Zinc fluoride (ZnF2)'s band gap is approximately 7.0 eV. ZnCr2Se4's band gap is around 1.28 eV. CuZn is a metal (Eg = 0 eV). For K2Zn3S4, the band gap is around 3.7 eV.